Experimental results

Task: give the experimental result for BaB6 (Pm-3m).
Answer: unit cell a = 4.262 Å

Task: give the experimental result for La3Li4Ge4 (Immm, 200 K).
Answer: unit cell a = 4.512 Å, b = 6.933 Å, c = 15 Å

Task: give the experimental result for EuS (Fm-3m, ceramic, rock salt (NaCl type)).
Answer: unit cell a = 5.969 Å

Task: give the experimental result for Rb6MnSe4 (P63mc).
Answer: unit cell a = 10.557 Å, c = 8.211 Å

Task: give the experimental result for Pb (Fm-3m).
Answer: unit cell a = 4.95 Å, 30.33 Å³ per atom

Q: What unit cell has been measured for H2PbCSO3F (C2/c, 100 K)?
A: 11.99 Å³ per atom.

Q: What unit cell has been measured for Yb4Ni2C5 (Pmm2)?
A: a = 3.529 Å, c = 3.662 Å.

Q: What unit cell has been measured for PuRh3 (Pm-3m)?
A: a = 4.042 Å, 16.51 Å³ per atom.